Energy gap
- CeIr₂: 0 eV
- CePd₂Si₂: 0 eV